Band gap
- Th: 0 eV
- ThAl3: 0 eV
- PdTh2: 0 eV
- Th3N4: 1.7 eV
- Th3P4: 0.43 eV
- AuTh2: 0 eV
- Ba2ThCu2S5: 1.86 eV
- ThO2: 5.75 eV
- RhSi3Th: 0 eV
- SeTh: 0 eV